Band gap
- Y₂Mo₄O₁₅: 3.5 eV
- Cs₂LiYCl₆: 7.5 eV
- B₂OsY: 0 eV
- Y₂Ti₂O₅S₂: 1.9 eV
- YRu₂B₂C: 0 eV
- Re₂Y: 0 eV
- YMnO₃: 1.28 eV
- Os₂Y: 0 eV
- YN: 1.5 eV
- Y₃Co: 0 eV